| Compound | Energy gap (eV) |
|---|---|
| Ge0.914Sn0.086 | 0.59 |
| K2Sn2S8 | 2.16 |
| Mn3SnC | 0 |
| SbSn | 0 |
| SnTe(PbSe)4 | 0.14 |
| Ce3Sn | 0 |
| Cs2SnI2Cl2 | 2.62 |
| BaHgSnSe4 | 1.98 |
| La3Rh4Sn13 | 0 |
| Cu2BaSnSeS3 | 1.8 |